Some typical values of the band gap are 2.16 eV for Cs₂PtCl₆, 2.65 eV for ZnHg₃S₂Cl₄, 4.74 eV for SmOCl, 1.9 eV for FeOCl, 3.51 eV for CsNiCl₃ and 2.74 eV for TlHgCl₃.